Ba₂CoO₂Ag₂Se₂ is characterized by a gap of around 1.49 eV. Ag₂Nb₄O₁₁ exhibits a gap of 3.1 eV. Silver sulphate (Ag₂SO₄)'s gap is about 3.86 eV. Ag₂PbSiS₄ ($E_g$ = 1.87 eV) is a semiconductor. It takes 2.4 eV to lift an electron across the gap of Sr₃Sc₂Ag₂Se₂O₅. Silver selenogallate exhibits a gap of around 1.8 eV.